With an energy gap of about 3.1 eV, SrCuSF is a wide-gap material.

Potassium fluoride has a 10.8 eV energy gap.

Hg3TaF6 has no energy gap: it is a metal.

Lead fluorochloride (PbClF) ($E_g$ = 5.2 eV) is an insulator.

How wide is the energy gap in barium bromide fluoride? It's 8.3 eV.

YLF (LiYF4) exhibits an energy gap of about 10.3 eV.